| compound | value [muB], experimental |
|---|---|
| Sr3NbFe3(SiO7)2 (P321, powder, 1.8 K): Ordered magnetic moment per Fe atom at 1.8 K in the antiferromagnetic state of Sr3NbFe3Si2O14, with moments at 120° to one another in the ab plane and winding as a helix along c (propagation vector (0, 0, 0.1398)); uncertainty 0.09 muB | 3.87 |
| YMnO3 (Pnma, powder, 1.7 K): Amplitude (peak value) of the ordered Mn moment in the incommensurate, sinusoidally modulated antiferromagnetic state at 1.7 K, with spins along a (Pnma) | 3.89 |
| Mn3SnC (Pm-3m, powder, 6 K): Ordered moment per Mn atom on the two of three Mn sites that are antiferromagnetic (square arrangement in the (001) plane), in the non-collinear ferrimagnetic ground state with k = (1/2,1/2,0), at 6 K (uncertainty 0.1 muB) | 2.3 |
| MnCo2Ge (Fm-3m, polycrystal, 110 K): Spin moment of a Ti atom in Co2MnGe with Ti in place of 80% of the Mn, at 110 K (negative means antiparallel to the Co and Mn moments; uncertainty 0.05 muB) | -0.04 |
| InSb (F-43m, film, 10 K): Spin magnetic moment per substitutional Fe atom at 10 K in a 7 T field (not yet saturated), in InSb with 6% of the In replaced by Fe | 2.6 |
| Sb2Te3 (R-3m, film, 5 K): Saturation moment per Cr atom at 5 K in ferromagnetic Sb1.58Cr0.42Te3 | 2.8 |
| Mn2AlB2 (Cmmm, powder, 8 K): Ferromagnetic component (along a) of the canted ordered moment at 8 K, mean per Mn/Fe atom, with 81% of the Mn replaced by Fe | 1.07 |
| FeSe (Cmme): Ordered moment per Fe atom in the pressure-induced stripe antiferromagnetic state at 2.21 GPa, 3-20 K (no magnetic order at ambient pressure) | 0.19 |
| MnBi (P63/mmc, 5 K): Net saturation moment per MnBi formula unit (one Mn) in the ferromagnetic state (all Mn spins parallel) at 5 K | 4.1 |
| Mn2P (P-62m, polycrystal): Size of the ordered moment per atom on the tetrahedral Mn(1) site in antiferromagnetic Mn2P, for two of every three Mn(1) atoms, the third having none (± 0.04 muB, so zero within error) | 0.01 |
| Fe3Pt (Pm-3m): Ordered magnetic moment of one Fe atom in ferromagnetic (all spins parallel) L12-ordered Fe3Pt | 2.7 |
| MnC2(SN)2 (C2/m, powder, 1.5 K): Ordered (staggered) moment per Mn atom at 1.5 K in the collinear stripe antiferromagnetic ground state of Mn(NCS)2, k = (1 0 0), with spins parallel along b and antiparallel between neighbouring chains along a | 4.02 |
| La(MnGe)2 (I4/mmm, polycrystal, 4.2 K): Net magnetisation per Mn atom of conical LaMn2Ge2 at 4.2 K and 1.5 T (the ferromagnetic component only, not the full Mn moment) | 1.45 |
| CoPt (P4/mmm): Ordered moment on each Co atom in ferromagnetic L1_0 CoPt (Co spins parallel); the lower of two quoted experimental values | 1.6 |
| Cr (Im-3m): Average moment per Fe atom in Cr with 12 and 14 at.% Fe, from polarized diffuse neutron scattering | 2 |
| SrFeO2 (P4/mmm, powder, 10 K): Ordered magnetic moment per Fe atom at 10 K in the G-type antiferromagnetic state of SrFeO2 (neighbouring spins antiparallel within and between the FeO2 planes, lying perpendicular to c) | 3.6 |
| FePd (P4/mmm, powder): Moment induced on one Pd atom, parallel to the Fe moments, in ferromagnetic L1_0 FePd, from neutron diffraction | 0.3 |